Values from experiment

By experiment, one obtains for AlN (P63mc, from extrapolating the gap's dependence on temperature) a zero-point shift of the gap of -350 meV.